Experimental results

composition, source, value [1]
"LuVO4 (I41/amd, powder, zircon, 300 K): B0'", lab-measured, 5.6
"Mg2SiO4 (Imma): Pressure derivative of the isothermal bulk modulus, dK/dP (uncertainty 1.5), from a third-order Birch-Murnaghan fit (K0 = 173 GPa) up to 7.30 GPa; positive means stiffening under pressure", lab-measured, 4.1
"Co3(SnS)2 (R-3m, powder, 298 K): Fraction of the Sn sites within the Co kagome layers that In occupies in Co3Sn1.6In0.4S2 (0.260 on the interlayer sites; a random distribution would give 0.20 on both)", lab-measured, 0.14
"CeO2 (Fm-3m): Pressure derivative dK/dP of the isothermal bulk modulus of fluorite CeO2 at zero pressure (positive means stiffening under compression), from a third-order Birch-Murnaghan fit with K0 = 195 GPa; single crystal; uncertainty 0.7", lab-measured, 5.2
"Al (Fm-3m, polycrystal, 295 K): Axial ratio c/a of hcp Al formed from fcc Al, at 235 GPa and room temperature (a = 2.266 Å, c = 3.720 Å)", lab-measured, 1.642
"Sr2CrReO6 (Fm-3m, film): Tetragonal ratio c/a (out-of-plane over in-plane, 1 for cubic) under about 1.0% compressive (001) biaxial strain, in-plane a = 7.732 A", lab-measured, 1.025
"MnS2 (Pa-3, powder, 10 K): Axial ratio c/a of the pseudo-tetragonal distortion that accompanies type-III antiferromagnetic order in MnS2, at 10 K (c is the longer axis; the ratio is exactly 1 in the cubic paramagnet above the Neel temperature of 48 K)", lab-measured, 1.0006
"MoN (P63mc, polycrystal): Pressure derivative dG/dP of the isotropic shear modulus of polycrystalline δ-MoN (G0 = 190.0 GPa), from sound velocities under pressure; positive means stiffening under compression; uncertainty 0.1", lab-measured, 1.4
"FeSe (Cmme, powder, 50 K): Fractional coordinate z of Se (height above the Fe plane divided by c) at 0.204 GPa and 50 K (0.2659 at 0.028 GPa)", lab-measured, 0.2662
"CaF2 (Fm-3m, fluorite): K0' at zero pressure", lab-measured, 5.22
"Sn (I41/amd, polycrystal, 295 K): ratio of a polycrystal's electrical resistance at a nearly hydrostatic pressure of 10,000 kgf/cm2 (0.98 GPa) to that at 1 atm, at room temperature, not corrected for the change of the sample's dimensions", lab-measured, 0.91
"Hf (P63/mmc, hcp (alpha), 300 K): B0' from third-order Birch-Murnaghan fit", lab-measured, 3.0423
"BaMg(CO3)2 (R-3c, 295 K): Pressure derivative dK/dP of the isothermal bulk modulus (positive means stiffening under hydrostatic compression), R-3c phase at room temperature below 2.32 GPa, fitted with K0 = 66.2 GPa; uncertainty 1.8", lab-measured, 2
"FeNi3 (Pm-3m): L1_2 long-range order parameter (1 = fully ordered, 0 = disordered) of Ni3Fe with 3.0 at.% Cr (Ni73.4Fe23.6Cr3.0) after 600 h of annealing; unchanged from the 0.75 of Cr-free Ni75.5Fe24.5 given the same anneal", lab-measured, 0.75
"BaO2 (I4/mmm, powder, 295 K): Mode Grüneisen parameter (B/ω)(dω/dP) at zero pressure of the Eg O2 librational mode (202 cm-1) of tetragonal BaO2, using the measured B = 105 GPa; positive means stiffening under compression", lab-measured, 4
"ScN (Fm-3m, film): Poisson ratio ν of an epitaxial ScN(001) layer under a small compressive biaxial strain in the (001) plane (uncertainty ±0.04). With tensile strain positive, the out-of-plane strain is −2ν/(1−ν) times the in-plane strain, so a positive ν means that in-plane compression expands the lattice along [001]", lab-measured, 0.2
Rh (Fm-3m): Nearest-neighbour Warren-Cowley short-range order parameter of fcc Rh0.47Pt0.53 equilibrated at 923 K; zero is a random alloy and negative means a preference for unlike Rh-Pt neighbours, lab-measured, -0.046
"VC (Fm-3m, powder): Pressure derivative of the bulk modulus, dB/dP, of carbon-deficient VC0.85 under nearly hydrostatic compression up to 53 GPa (positive: the crystal stiffens with pressure; uncertainty 0.6; no phase transformation seen)", lab-measured, 4.5
"Zr (Im-3m, polycrystal): Pressure derivative K0' = dK/dP of the bulk modulus of bcc (beta) Zr at zero pressure (positive: stiffens on compression), from a Vinet fit to volumes measured between the phase's onset at 36 GPa and 67.8 GPa, with V0 fixed at 22.6 A^3/atom and K0 = 112 GPa", lab-measured, 2.28
"AgBr (Fm-3m): Pressure derivative dB/dP of the isothermal bulk modulus of rocksalt AgBr near zero pressure, where B is 377.7 kbar (positive: it stiffens under hydrostatic pressure)", lab-measured, 7.49
"Fe7C3 (Pbca, orthorhombic, 300 K): K0', third-order Birch-Murnaghan, 0-79.2 GPa", lab-measured, 5.1
"Eu(SiIr)2 (I4/mmm, (001) face): Mean Eu valence at low temperature in the second buried Eu layer (eighth atomic layer) under the Si-terminated (001) cleavage face of a bulk EuIr2Si2 crystal, against about 2.8 in the interior (2 is magnetic 4f7, 3 is non-magnetic 4f6; uncertainty 0.2)", lab-measured, 2.4
"BaS (Fm-3m): Volume of rocksalt BaS compressed to its B1-to-B2 transition pressure of 6.5 GPa, as a fraction of its zero-pressure volume (V/V0)", lab-measured, 0.896
"FePt (P4/mmm, powder): Pressure derivative of the bulk modulus of L10 FePt, K' = dK/dP, from a third-order Birch-Murnaghan fit up to 72.8 GPa at room temperature (positive: stiffens under compression; K0 = 231 GPa)", lab-measured, 4.5
"Ni (Fm-3m, powder, 298 K): Pressure derivative of the bulk modulus K0' = dK/dP at zero pressure (positive: stiffens under pressure), from a Vinet fit to the volume of fcc Ni over 0-368 GPa at 298 K, with V0 = 10.9376 A^3/atom and K0 = 173.5 GPa", lab-measured, 5.55
"FeCo2Ge (Fm-3m, film, 57 nm): Tetragonal distortion c/a (out-of-plane over in-plane lattice parameter, 1 when unstrained) of a Co2FeGe film under biaxial tension in the (001) plane (not the (110) plane) of about +0.4% (tensile positive; in-plane 5.759 A against the bulk cubic 5.738 A)", lab-measured, 0.989
"NaCl (Fm-3m, polycrystal, 300 K): Pressure derivative of the isothermal bulk modulus of rock-salt NaCl, dK/dP at zero pressure and 300 K (positive is stiffening), from a fourth-order Birch-Murnaghan fit to data up to 12 GPa with K0 fixed at 23.7 GPa (±0.05)", lab-measured, 5.14
"CeRhIn5 (P4/mmm, powder, tetragonal HoCoGa5 type, 295 K): B0' from Murnaghan fit", lab-measured, 5.6
"GdPd3B0.35 (Pm-3m, powder, cubic, boron-filled Cu3Au type (perovskite-related), 300 K): B0' from Murnaghan-Birch equation of state fit", lab-measured, 4.8
"LiNbO3 (R3c): Distribution coefficient of scandium (concentration in the crystal over that in the melt) in Czochralski growth of LiNbO3 from congruent melts with 1 to 3 mol% Sc; above 1, so Sc is enriched in the crystal", lab-measured, 1.3
"BaClF (P4/nmm, powder, along c, 295 K): Pressure derivative of the c-axis linear modulus Bc = -dP/dln(c) (positive: the axis stiffens under compression), from a Murnaghan-type fit up to about 21 GPa at room temperature with Bc = 139 GPa; uncertainty 4", lab-measured, 10
"Si (Fd-3m): Relative volume change dV/V0 per P atom in phosphorus-diffused Si (V0 is the volume of one Si atom; negative means the lattice contracts), as reported by McQuhae and Brown in 1972", lab-measured, -0.15